Measured properties

GaN (F-43m, film): Binding energy of the Ge donor in cubic GaN: depth of its level below the conduction band minimum (positive = inside the gap), approximate, estimated from excitonic and donor-acceptor luminescence | lab-measured | value 36 meV
InN (P63mc, film): Binding energy of the Mg acceptor in InN (level above the valence band maximum, approximate), from the separation of band-to-band and band-to-acceptor emission | lab-measured | value 70 meV
InP (F-43m): Depth below the conduction-band edge of the acceptor-like (electron-trapping) level that dilute Er creates in n-type InP, as a thermal activation energy; positive means below the band edge | lab-measured | value 60 meV
CdTe (F-43m): Approximate acceptor level in Na-doped CdTe, measured upward from the valence-band maximum (positive means inside the gap), from the temperature dependence of the hole density; dilute doping, about 3e15 holes per cm3 at 300 K | lab-measured | value 60 meV
SnO (P4/nmm, film): Apparent thermal activation energy of holes from the native acceptor in SnO, assigned to Sn vacancies (positive = level above the valence band maximum), at a room-temperature Hall hole density of 3.8e18 cm-3; an Arrhenius slope, which is half the ionisation energy if uncompensated and is lowered by acceptor-band formation | lab-measured | value 53 meV
GaAs (F-43m): Ionisation energy of the isolated carbon acceptor (dilute C on the As site) in GaAs, that is, its ground level above the valence band maximum | lab-measured | value 26.9 meV
Si (Fd-3m, film, (001) face): Confinement splitting of the six-fold conduction-band minimum (four in-plane valleys above the two out-of-plane valleys; zero in bulk) in the thinnest Si(001) membranes measured, under about 2 nm thick | lab-measured | value 260 meV
Mn(BiTe2)2 (R-3m, film, 3 layers, 8 K): Band gap at the Dirac point of a three-septuple-layer MnBi2Te4 film in its magnetically ordered state at 8 K, from a massive-Dirac (hyperbolic) fit of the bands (uncertainty 15 meV) | lab-measured | value 109 meV
Si (Fd-3m): Depth of the ground-state donor level 1s(A1) of an isolated substitutional Bi atom below silicon's conduction-band minimum (binding energy, positive means inside the gap), dilute limit | lab-measured | value 70.98 meV
GaN (F-43m, film, 30 K): Rise of the band-edge photoluminescence peak energy of zinc-blende GaN(1-x)P(x) at the P-rich (GaP) end of the series, as the P fraction x goes from 0.977 to 0.993 (N from 2.3% to 0.7%), at 30 K and ambient pressure; positive means higher energy with more P | lab-measured | value 160 meV
LiZnP (F-43m): Depth below the conduction-band edge of the native donor level in LiZnP that the authors assign to the phosphorus vacancy (positive means inside the gap, below the edge; vacancy concentration not given) | lab-measured | value 110 meV
BaSi2 (Pnma, film): Acceptor level of Al in Al-doped p-type BaSi2, as a depth above the valence band maximum (positive = inside the gap), from the temperature dependence of the hole concentration; Al content not stated | lab-measured | value 140 meV